Some typical values of the bandgap are 3.6 eV for barium calcium tungsten oxide (Ba₂CaWO₆), 0 eV for C₂ReW, 0 eV for W₃Si, 3.65 eV for Gd₃WO₆Cl₃, 2.8 eV for tungsten dichloride dioxide (WO₂Cl₂), 3.6 eV for tricalcium tungstate (Ca₃WO₆), 2.97 eV for nickel tungstate (NiWO₄), 3.5 eV for CsHf0.5W1.5O6, 0 eV for W₃Re and 2.3 eV for copper(II) tungstate (CuWO₄).